What is the band gap of Pb2BO3Br? It is 3.33 eV. The band gap of PbBi2Nb2O9 (2.88 eV) is narrower than that of Pb0.67La0.22TiO3 (3.26 eV). Another example is ScNb(PbO3)2, with a band gap of 3.2 eV.